Energy gap
- ScV0.4P0.6O4: 3.61 eV
- NH4Be2BO3F2: 8.12 eV
- lead selenate: 4.3 eV
- Ce4Se3O4: 1.69 eV
- sodium metastannate: 4.2 eV
- Sr0.95La0.05TiO3: 3.02 eV
- Zn3Ta2O8: 4.5 eV
- dicalcium stannate (Ca2SnO4): 5.05 eV
- terbium tantalate: 4.0 eV
- silver(I) sulfate (Ag2SO4): 3.86 eV